E_g(ZnBi₂O₆) = 1.8 eV. GdFe₂BiO₆ is a semiconductor. Its band gap is 1.8 eV. How wide is the band gap in Ba₂LaBiO₆? It's 1.6 eV. Take the band gap of bismuth(I) iodide to be about 0.14 eV. It takes 2.75 eV to lift an electron across the band gap of Bi₂GaNbO₇. Bi₂Te₂Se possesses a band gap of about 0.3 eV.